What is the energy gap of UPd2Ga? It has none, as it is a metal. UGa3 has no energy gap: it is a metal. The energy gap of CeTmS3 is 1.3 eV. TmSbPd is a narrow-gap material whose energy gap is 0.09 eV. For CsCdTmTe3, the energy gap is 2.01 eV. TmV2BiO8 is known to have an energy gap of 2.61 eV. Tm is metallic, so its energy gap is 0 eV. Consider TmTe, which has an energy gap of 0.3 eV. With an energy gap of approximately 2.43 eV, Tm2S3 is a semiconductor. Tl7Sb2 has no energy gap: it is a metal.